BaSF has a wider gap (2.7 eV) than BaFMgBi (0.9 eV).

The valence and conduction bands of BaY2NiO5 are separated by about 2.3 eV.

BaHg is a metal, with no gap.

It takes around 2.31 eV to lift an electron across the gap of Ba2YInSe5.

The gap in BaGa2Sb2 amounts to 0.35 eV.